Nb₃P
Bandgap: 0 eV

AsP
Bandgap: 0.23 eV

Cd₂P₂Se₆
Bandgap: 2.28 eV

SrP₂
Bandgap: 1.3 eV

CuP₂
Bandgap: 1.55 eV

Zn₃Pb₃TeP₂O₁₄
Bandgap: 4.9 eV

KAgPSe₃
Bandgap: 2.39 eV

Na0.3K0.7Ag2PS4
Bandgap: 2.89 eV

AgBi(PS₃)₂
Bandgap: 1.7 eV

Th₃P₄
Bandgap: 0.43 eV